YH3
Bandgap: 2.45 eV

YTaN2O
Bandgap: 2.1 eV

YBa2Cu3O6
Bandgap: 1.7 eV

YCr6Ge6
Bandgap: 0 eV

B12Y
Bandgap: 0 eV

YTaO4
Bandgap: 5.1 eV